Bandgap
- Na0.2K0.8AsSe2: 2.07 eV
- Al2CdSe4: 2.95 eV